IrAsSb
Bandgap: 0.4 eV

FeNiSb₆
Bandgap: 0.16 eV